{"formula": "GaGdMg (P-62m, at low temperature)", "source": "measured", "magnetic order": "antiferromagnetic"}
{"formula": "Nd2S3 (Pnma, at low temperature)", "source": "measured", "magnetic order": "antiferromagnetic"}
{"formula": "GePr2Rh3 (R-3m, from magnetic measurements, on a polycrystal, at low temperature)", "source": "measured", "magnetic order": "ferromagnetic"}
{"formula": "NdCrO4 (I41/amd, of the Nd moments, with both Nd and Cr moments ordered, at 2 K, by neutron diffraction, on a powder, for Nd)", "source": "measured", "magnetic order": "antiferromagnetic"}
{"formula": "SrFe2As2 (I4/mmm, in a columnar pattern, with a slight orthorhombic distortion, at 1.5 K, by neutron diffraction, on a powder)", "source": "measured", "magnetic order": "antiferromagnetic"}
{"formula": "CeNiGe3 (Cmmm, powder, SmNiGe3-type orthorhombic, 1.5 K)", "source": "measured", "magnetic order": "antiferromagnetic"}
{"formula": "Eu3In2P4 (Pnnm, down to 2 K, by magnetic susceptibility, on a single crystal)", "source": "measured", "magnetic order": "antiferromagnetic"}
{"formula": "MnH8Cl2O4 (P21/c, down to 0.4 K, from an anomaly in thermal expansion, on a single crystal)", "source": "measured", "magnetic order": "antiferromagnetic"}
{"formula": "KFe2Se3 (Cmcm, in a stripe pattern, at 5 K, by neutron diffraction, on a polycrystal)", "source": "measured", "magnetic order": "antiferromagnetic"}
{"formula": "La2NiO4 (Cmce)", "source": "measured", "magnetic order": "antiferromagnetic"}
{"formula": "CeZn (Pm-3m, at low temperature)", "source": "measured", "magnetic order": "antiferromagnetic"}
{"formula": "EuNi2As2 (I4/mmm, tetragonal ThCr2Si2 type, 2 K)", "source": "measured", "magnetic order": "antiferromagnetic"}
{"formula": "FeF2 (P42/mnm, at low temperature)", "source": "measured", "magnetic order": "antiferromagnetic"}
{"formula": "CaV3O7 (Pnma, in a stripe pattern, by neutron diffraction, at low temperature)", "source": "measured", "magnetic order": "antiferromagnetic"}
{"formula": "PrCrGe3 (P63/mmc, powder, hexagonal, face-sharing octahedra chains)", "source": "measured", "magnetic order": "ferromagnetic"}
{"formula": "HoB2 (P6/mmm, at 2 K, by magnetisation, on a single crystal)", "source": "measured", "magnetic order": "ferromagnetic"}
{"formula": "Cu2HoSi2 (I4/mmm, of the Ho moments, with k = (1/2, 0, 1/2), at 4.2 K, by neutron diffraction, on a powder, for Ho)", "source": "measured", "magnetic order": "antiferromagnetic"}
{"formula": "TbZrSb (I4/mmm, at 2 K, by neutron diffraction)", "source": "measured", "magnetic order": "ferromagnetic"}
{"formula": "GdFe4P12 (Im-3, of the Gd moments, at low temperature, for Gd)", "source": "measured", "magnetic order": "ferromagnetic"}
{"formula": "PrCoAl4 (Pmma, of the Pr moments, in an amplitude-modulated pattern, down to 1.5 K, by neutron diffraction, on a powder, for Pr)", "source": "measured", "magnetic order": "antiferromagnetic"}
{"formula": "C2NiTb (Amm2, of the Tb moments, at low temperature, for Tb)", "source": "measured", "magnetic order": "antiferromagnetic"}
{"formula": "TmMgGaO4 (R-3m, YbMgGaO4-type triangular-lattice, 0.05 K)", "source": "measured", "magnetic order": "antiferromagnetic"}
{"formula": "NiCl2C8H8N4 (I4122, powder, tetragonal diamond-like coordination network)", "source": "measured", "magnetic order": "antiferromagnetic"}
{"formula": "Co(MoS2)2 (Cc, of the Co moments, by neutron diffraction, on a powder, for Co)", "source": "measured", "magnetic order": "antiferromagnetic"}
{"formula": "Na4IrO4 (I4/m, by magnetic susceptibility, on a powder, at low temperature)", "source": "measured", "magnetic order": "antiferromagnetic"}
{"formula": "LaFe4As12 (Im-3, at low temperature)", "source": "measured", "magnetic order": "ferromagnetic"}
{"formula": "V3Se4 (C2/m)", "source": "measured", "magnetic order": "antiferromagnetic"}
{"formula": "FePO4 (P3121, by neutron diffraction, on a powder, at low temperature)", "source": "measured", "magnetic order": "antiferromagnetic"}
{"formula": "EuCo1.6Ni0.4As2 (I4/mmm, ThCr2Si2-type collapsed tetragonal, 6 K)", "source": "measured", "magnetic order": "antiferromagnetic"}
{"formula": "CuCr2O4 (Fddd, powder, orthorhombic distorted spinel, 11 K)", "source": "measured", "magnetic order": "ferrimagnetic"}
{"formula": "DyAl3(BO3)4 (R32, with an antiferromagnetic component in the basal plane, at 0.09 K, from magnetisation curves, on a single crystal)", "source": "measured", "magnetic order": "ferromagnetic"}
{"formula": "EuPd2Si1.6Ge0.4 (I4/mmm, tetragonal ThCr2Si2 type)", "source": "measured", "magnetic order": "antiferromagnetic"}